The bandgap in Rb2Au2I6 amounts to around 1.11 eV. The accepted value for the bandgap of Cs2SnI3.18Br2.82 is 1.52 eV. Cesium iodide is an insulator whose bandgap is approximately 6.2 eV. How wide is the bandgap in Tl6SI4? It's about 2.04 eV. Another example is CuTeI, with a bandgap of around 1.4 eV. How wide is the bandgap in scandium(III) iodate? It's around 4.52 eV. Cs2SnI3Br3 possesses a bandgap of 1.43 eV. How wide is the bandgap in Bi2BrIO2? It's around 1.86 eV. It takes 0.1 eV to lift an electron across the bandgap of zirconium diiodide (ZrI2). What is the bandgap of bismuth(I) iodide (BiI)? It is 0.14 eV.